Values from experiment

TbFe2Ge2 (I4/mmm, along c, 2 K) by measurement -> saturation moment per atom 1.7 μB
Sc0.5Nb0.5Fe2 (P63/mmc, 4 K) by measurement -> saturation moment per atom 0.1433 μB
GdCo2 (Fd-3m) by measurement -> saturation moment per atom 1.653 μB
YCo5 (P6/mmm) by measurement -> saturation moment per atom 1.383 μB
Co2MnAl (Fm-3m) by measurement -> saturation moment per atom 1.018 μB
GdNi1.2Co1.8 (R-3m, 2 K) by measurement -> saturation moment per atom 1.258 μB
CoFe2O4 (Fd-3m, nanostructure, cubic spinel, 4 K) by measurement -> saturation moment per atom 0.48 μB
Fe3.16Au0.84 (Pm-3m, nanostructure, 10 K) by measurement -> saturation moment per atom 2.198 μB
Tm0.75Tb0.25Al2 (Fd-3m, 2 K) by measurement -> saturation moment per atom 2.253 μB
CrTe1.6 (C2/m) by measurement -> saturation moment per atom 0.9231 μB
CrO2 (P42/mnm, powder, 5 K) by measurement -> saturation moment per atom 0.63 μB
Y2Fe17 (R-3m, powder, 10 K) by measurement -> saturation moment per atom 1.737 μB
Sm2NiMnO6 (P21/c, polycrystal, 5 K) by measurement -> saturation moment per atom 0.505 μB
Y2Co12P7 (P-6, powder, 1.4 K) by measurement -> saturation moment per atom 0.1762 μB
CePd5Al2 (I4/mmm, tetragonal ZrNi2Al5-type, 0.3 K) by measurement -> saturation moment per atom 0.25 μB
YFe11Mo (I4/mmm, 5 K) by measurement -> saturation moment per atom 1.508 μB
Fe0.64Mn0.36Al0.5B (Cmmm, 5 K) by measurement -> saturation moment per atom 0.228 μB
Co2FeGe (Fm-3m, full-Heusler) by measurement -> saturation moment per atom 1.435 μB
Mn2CoGa (F-43m, 5 K) by measurement -> saturation moment per atom 0.525 μB
UCoGa (P-62m) by measurement -> saturation moment per atom 0.2167 μB
Mn0.965CoGe (Pnma, 5 K) by measurement -> saturation moment per atom 1.215 μB
YCo3.5Cu0.5B (P6/mmm, 4.2 K) by measurement -> saturation moment per atom 0.2833 μB
EuCo1.92As2 (I4/mmm, ThCr2Si2-type tetragonal, 2 K) by measurement -> saturation moment per atom 1.543 μB
CrTe (P63/mmc, nanostructure, 30 nm, (001) face) by measurement -> saturation moment per atom 1.507 μB